Sr2ZnMoO6 has a band gap of about 2.7 eV.

It takes around 2.0 eV to lift an electron across the band gap of Sr2Cu(ClO)2.

SrLa2Ti3O10 is a wide-gap material with a band gap of about 3.14 eV.

SrPt2Sb2 has no band gap: it is a metal.

It takes approximately 4.6 eV to lift an electron across the band gap of Sr2Ta2O7.

For SrRuO3, the band gap is zero.

Sr2Ti0.6Mn0.4O4 is characterized by a band gap of 1.8 eV.

For CeNi2Sn2, the band gap is zero.

Nb5GaSn2 is metallic, so its band gap is 0 eV.

SnS has a band gap of around 1.08 eV.